| Crystal | Band gap (eV) |
|---|---|
| BaZnSnS₄ | 3.25 |
| Ag₂GeS₃ | 1.98 |